GeAs2
Band gap: 1.06 eV

TiAs
Band gap: 0 eV

BaFe4As12
Band gap: 0 eV

AlAs
Band gap: 2.16 eV

La5As2S9Cl3
Band gap: 2.87 eV

V2AsC
Band gap: 0 eV

NaSn2As2
Band gap: 0 eV

As2S3
Band gap: 2.5 eV

Tl3AsSe3
Band gap: 1.3 eV

Th3As4
Band gap: 0.43 eV